K₂Ag₂Sn₂S₆
Band gap: 2.43 eV

In₆S₇
Band gap: 0.64 eV

SnS1.2Se0.8
Band gap: 1.71 eV

Cs₂ZnGe₃S₈
Band gap: 3.32 eV

MnS₂
Band gap: 2.0 eV

Li₄MgGe₂S₇
Band gap: 4.12 eV

InCuSeS
Band gap: 1.2 eV

In₂S₃
Band gap: 2.0 eV

Cu₂WS₄
Band gap: 2.1 eV

LaGaS₂O
Band gap: 3.0 eV